Table 3. Forbidden gap of some solids
Material	Eg (eV)
Ru2Sc	0
Cs2NaScI6	3.1
Mg(ScSe2)2	2.3
Sr3Sc2Ag2Se2O5	2.4
Co4Sc5Si10	0
NaSc(SeO3)2	5.5